Hf3Ge has a bandgap of 0 eV. It is a metal.

Pb2GeS4 is a semiconductor with a bandgap of about 2.29 eV.

Cu2PbGeS4 ($E_g$ = 1.55 eV) is a semiconductor.

Consider Ge38Sb8I8, which has a bandgap of about 1.16 eV.

Ca6SiGeO2 is characterized by a bandgap of 0.84 eV.

CeFe2Ge2 has no bandgap: it is a metal.